The band gap is 5.06 eV for Na2H3C3N3O4, 5.9 eV for BaTeH2(OF2)2, 1.68 eV for magnesium nickel hydride, 4.28 eV for BiB2O4(OH), 1.87 eV for lanthanum trihydride and 2.45 eV for yttrium trihydride.